Bi2K is metallic, so its forbidden gap is 0 eV.

K7NbAs4 is a semiconductor. Its forbidden gap is approximately 1.8 eV.

K2Cu2Sn2Se6 (E_g = 1.04 eV) is a semiconductor.

For KCuLa2S6, E_g = 2.4 eV.